{"formula": "SnO2 (P42/mnm): Mode Grüneisen parameter, -dln(frequency)/dln(volume), of the Eg Raman mode (475 cm-1) of rutile SnO2 under pressure up to 14 GPa; positive means the mode stiffens under compression", "source": "measured", "value [1]": 1.45}
{"formula": "TiN (Fm-3m, powder): Mode Grüneisen parameter (-dln(frequency)/dln(volume)) of the transverse acoustic (TA) band in the Raman spectrum of rock-salt TiN, compressed up to about 60 GPa; positive means the frequency rises under compression; uncertainty 0.17", "source": "measured", "value [1]": 1.66}
{"formula": "CrSBr (Pmmn, powder): Pressure derivative of the bulk modulus, B0' = dB/dP (positive: stiffens on compression), from a third-order Birch-Murnaghan fit of unit-cell volume against hydrostatic pressure up to 3.5 GPa at room temperature (fitted with B0 = 17.147 GPa)", "source": "measured", "value [1]": 12.626}
{"formula": "CuPt (R-3m): Long-range order parameter S of L1_1 CuPt (1 = perfectly alternating Cu and Pt (111) layers, 0 = random) just below the 815 °C order-disorder temperature, where it drops abruptly to zero", "source": "measured", "value [1]": 0.77}
{"formula": "Nb (Im-3m, polycrystal, 295 K): ratio of a polycrystal's electrical resistance at a nearly hydrostatic pressure of 10,000 kgf/cm2 (0.98 GPa) to that at 1 atm, at room temperature, not corrected for the change of the sample's dimensions", "source": "measured", "value [1]": 0.986}
{"formula": "KCl (Fm-3m): Elasto-optic constant p12 at 589 nm: change of 1/n^2 for light polarised along a cube axis per unit strain along a perpendicular cube axis (tensile strain positive; a positive value means stretching lowers the refractive index)", "source": "measured", "value [1]": 0.192}
{"formula": "MgO (Fm-3m, 4 K): Ground-state g-factor of the spin S = 1 Ni2+ ion on a Mg site in MgO with nominally 450 ppm Ni, at 4 K (the ion's saturation moment is g times S in Bohr magnetons); it agrees with the accepted 2.214 within the field calibration", "source": "measured", "value [1]": 2.24}
{"formula": "Fe (Im-3m, body-centered cubic): B0' from earlier ultrasonic measurement", "source": "measured", "value [1]": 5.29}
{"formula": "NiO (Fm-3m, powder, low-pressure distorted rock salt, 295 K): B' from Birch-Murnaghan fit, (quasi-)hydrostatic data below 208 GPa", "source": "measured", "value [1]": 4.8}
{"formula": "TlInSe2 (I4/mcm): Pressure derivative of the bulk modulus, dB/dP, of tetragonal TlInSe2 (positive means stiffening under pressure; uncertainty 1), from volumes up to 3.3 GPa with B0 = 30(7) GPa", "source": "measured", "value [1]": 4}
{"formula": "BP (F-43m, cubic zinc-blende, 300 K): B0' from Vinet fit to p-V data up to 55 GPa", "source": "measured", "value [1]": 3.3}
{"formula": "Ru (P63/mmc, powder): Axial ratio c/a (the ratio itself, not a change) of hcp Ru with 9.5 at.% of the Ru replaced by Pd (overall alloy composition, near the solubility limit), quenched from 1500 °C", "source": "measured", "value [1]": 1.5854}
{"formula": "CaFeAsF (Cmme, powder, orthorhombic, 40 K): B0', third-order Birch-Murnaghan", "source": "measured", "value [1]": 5.9}
{"formula": "Mn5Si3 (P63/mcm, powder, 300 K): Fraction of the 6g metal sites occupied by Fe in MnFe4Si3 (80% of Mn replaced by Fe), with the 4d sites wholly Fe", "source": "measured", "value [1]": 0.682}
{"formula": "CuI (F-43m, polycrystal, 295 K): Mode Grüneisen parameter of the zone-centre TO phonon of the zinc-blende phase at room temperature, -dln(frequency)/dln(V) (positive means the mode stiffens under pressure), from hydrostatic pressure shifts below 14 kbar with a compressibility of 2.76e-3 per kbar", "source": "measured", "value [1]": 2.46}
{"formula": "LaScO3 (Pnma, powder, 295 K): Orthorhombic strain s = 2(b - a)/(a + b), Pbnm axes, with 60% of the La replaced by Y (up from 0.019 in LaScO3)", "source": "measured", "value [1]": 0.038}
{"formula": "Zr (P63/mmc): Ratio of the resistivity of hcp Zr (its maximum, at 1130 K) to that of bcc Zr (its minimum, at 1145 K) across the hcp-to-bcc transformation (above 1 means bcc is lower)", "source": "measured", "value [1]": 1.19}
{"formula": "Au (Fm-3m, polycrystal, 295 K): ratio of a polycrystal's electrical resistance at a nearly hydrostatic pressure of 10,000 kgf/cm2 (0.98 GPa) to that at 1 atm, at room temperature, not corrected for the change of the sample's dimensions", "source": "measured", "value [1]": 0.971}
{"formula": "In (I4/mmm, powder, 78 K): axial ratio c/a of the face-centred tetragonal cell (1 for fcc) at 78 K, in In with 12.010 at.% Sn", "source": "measured", "value [1]": 1.1143}
{"formula": "P (R-3m, 298 K): Pressure derivative of the bulk modulus, B' = dB/dP (positive means stiffening), of A7 phosphorus, from a Vinet fit to its volume under hydrostatic pressures of about 5 to 10 GPa at room temperature with B0 = 68 GPa", "source": "measured", "value [1]": 1.9}
{"formula": "Ta (Im-3m, 295 K): Electrical resistance of tantalum at room temperature under a pressure of 10,000 kg/cm2 (0.98 GPa), as the ratio R/R0 to its resistance at 1 atm (below 1 means pressure lowers it; resistance, not corrected to resistivity)", "source": "measured", "value [1]": 0.984}
{"formula": "CoSb3 (Im-3, 293 K): Smaller of the two free fractional coordinates of Sb (24g site) under a pressure of 19.6 GPa at 293 K, slightly up from 0.1579 at 0.1 GPa in the same run", "source": "measured", "value [1]": 0.1582}
{"formula": "Na (Im-3m, 298 K): Thermodynamic Grüneisen parameter (dimensionless, not the expansion coefficient) of bcc sodium at 298 K under a hydrostatic pressure of 10 kbar, down from 1.21 at zero pressure", "source": "measured", "value [1]": 1}
{"formula": "LaSe (Fm-3m, powder): Relative volume V/V0 of rock-salt LaSe compressed to 19 GPa, just before its transition to the CsCl type (V0 is the ambient-pressure volume; below 1 means compressed)", "source": "measured", "value [1]": 0.84}